By experiment, one obtains for ScSi2 (P6/mmm) a unit cell of a = 3.66 Å, c = 3.88 Å, 15.0 Å³ per atom. Measurements on KS (P-62m) yield a unit cell of a = 8.49 Å, c = 5.84 Å. By experiment, one obtains for KErP4O12 (P21/c) a unit cell of 13.1 Å³ per atom. Measurements on LiCrS2 (P-3m1) yield a unit cell of a = 3.46 Å, c = 6.02 Å, 15.6 Å³ per atom.